The gap is 0.5 eV for K2V3O8, 5.11 eV for KCdCO3F, 1.59 eV for KCeSe4, 1.93 eV for K2Cd2Te3, 0 eV for KV3Sb5, 0.35 eV for KFeS2, 3.57 eV for KTaO3 (perovskite), 11.61 eV for Kr, 0 eV for LaMg and 1.1 eV for LaMnO3.